Consider YTaO4, which has a band gap of 5.1 eV.

The valence and conduction bands of Zn0.95Mg0.05O are separated by 3.26 eV.

The valence and conduction bands of SrGeO3 (Pm-3m) are separated by 2.7 eV.

Another example is In(PO3)3, with a band gap of 5.6 eV.

BiCuSeO (Eg = 0.8 eV) is a semiconductor.

The band gap of CuNbO3 (monoclinic) is approximately 2.0 eV.